With a gap of about 2.5 eV, tetraarsenic tetrasulfide (As4S4) is a semiconductor. What is the gap of PbS0.5Se0.5? It is about 0.33 eV. Rh17S15 is metallic, so its gap is 0 eV. CuBS2's gap is approximately 3.61 eV. For Sr2SnS5, Eg = 2.38 eV. CdDy2S4 is a semiconductor. Its gap is 2.5 eV. Take the gap of copper gallium sulfide to be 2.43 eV. CdS (wurtzite) is a semiconductor with a gap of around 2.42 eV. Another example is CaFeOS, with a gap of 1.43 eV. For HgBi2S4, Eg = 1.41 eV.